Ag8SnSe6
Band gap: 0.82 eV

silver(I) tungstate
Band gap: 3.21 eV

AgBi(PS3)2
Band gap: 1.7 eV

Ag8SiSe6
Band gap: 0.97 eV

silver aluminum oxide (AgAlO2)
Band gap: 2.95 eV

MoAl2
Band gap: 0 eV

copper aluminium diselenide (CuAlSe2)
Band gap: 2.67 eV

AlFe
Band gap: 0 eV

CsAl0.33W1.67O6
Band gap: 3.5 eV

niobium trialuminide (Al3Nb)
Band gap: 0 eV